The bandgap is 1.8 eV for strontium niobium oxynitride (SrNbO₂N), 0 eV for Nb₅GaSn₂, 0 eV for Nb₂SC, 0 eV for IrNb, 0 eV for triniobium aluminide and 4.8 eV for scandium niobate.